Ga9Rh2 (Pc) | experimental | unit cell a = 6.416 Å